Zr75Rh25 is a metal, with no band gap. ZrB is a metal (E_g = 0 eV). Zr5Pt3 is a metal, with no band gap. Ga3Zr5 is a metallic conductor, and has no band gap.